Pb₃Nb₂O₈ is known to have an energy gap of 2.72 eV. Another example is Pb0.85Sn0.15Te, with an energy gap of 0.11 eV. The energy gap of PbBi0.4Sb1.6Te4 (0.16 eV) is narrower than that of PbBi₂Te₄ (0.2 eV).